Table 9. Band gap of some solids
Material	E_g (eV)
GaFeO₃	2.7
Dy₃GaS₆	2.8
Li0.5Ag0.5GaSe2	2.2
MnGa₄	0